K2Cu2GeS4
Gap: 2.3 eV

Ge(SeO3)2
Gap: 5.27 eV